Band gap
- LaPt: 0 eV
- calcium lanthanum sulphide: 2.7 eV
- lithium tantalate (LiTaO₃): 4.7 eV
- lithium aluminum diselenide: 3.6 eV
- K0.8Ti1.73Li0.27O4: 3.79 eV
- lithium metagallate (LiGaO₂): 5.6 eV